Cu2HgGeS4
Band gap: 1.6 eV

Zr0.2Ti0.8S3
Band gap: 1.19 eV

Co3Sn2S2
Band gap: 0 eV

HgTlS2
Band gap: 1.28 eV